Experimental results

## CoS2 (Pa-3, from the heat capacity, on a single crystal)
Measured results
Sommerfeld coefficient: 21 mJ/(mol K²)

## CFe2Si2Y2 (C2/m, from 2 to 17 K, from the heat capacity)
Measured results
Sommerfeld coefficient: 16.3 mJ/(mol K²)

## YbAl3 (Pm-3m, roughly, at a low temperature, from the heat capacity, on a single crystal)
Measured results
Sommerfeld coefficient: 50 mJ/(mol K²)

## LiRh (P-6m2, at low temperatures, from the specific heat, on single crystals)
Measured results
Sommerfeld coefficient: 7.2 mJ/(mol K²)

## CeNi2 (Fd-3m, between 1 and 10 K, from the heat capacity)
Measured results
Sommerfeld coefficient: 24.9 mJ/(mol K²)

## URhSi (Pnma, extrapolated from below the Curie temperature, from the heat capacity, on a slightly silicon-poor single crystal)
Measured results
Sommerfeld coefficient: 177 mJ/(mol K²)

## Ba (Im-3m, from the heat capacity)
Measured results
Sommerfeld coefficient: 2.7 mJ/(mol K²)

## CrAs (Pnma, on a single crystal)
Measured results
Sommerfeld coefficient: 9.1 mJ/(mol K²)

## YbIn5Co (P4/mmm, at a low temperature, from the heat capacity, on a single crystal)
Measured results
Sommerfeld coefficient: 11.6 mJ/(mol K²)

## SrSnP (P4/nmm, by heat capacity, on a single crystal)
Measured results
Sommerfeld coefficient: 2.77 mJ/(mol K²)

## Pt3In2 (P63/mmc, give or take 0.2, from the low-temperature heat capacity, on a polycrystal)
Measured results
Sommerfeld coefficient: 2 mJ/(mol K²)

## Ce2Re3Si5 (P4/mnc, from 2 to 8 K, from the heat capacity, on a single crystal)
Measured results
Sommerfeld coefficient: 39.22 mJ/(mol K²)

## CeMg2Cu9 (P63/mmc, extrapolated to 0 K in the antiferromagnetic state, from the specific heat, on a single crystal)
Measured results
Sommerfeld coefficient: 160 mJ/(mol K²)

## CeFe2Ge2 (I4/mmm, from the heat capacity)
Measured results
Sommerfeld coefficient: 210 mJ/(mol K²)

## PuPd3 (Pm-3m, in the antiferromagnetic state, from 2 to 8 K, by relaxation calorimetry, on a polycrystal)
Measured results
Sommerfeld coefficient: 75 mJ/(mol K²)

## CaSb2 (P21/m, from 0.55 to 4 K, by heat capacity, on a single crystal)
Measured results
Sommerfeld coefficient: 1.78 mJ/(mol K²)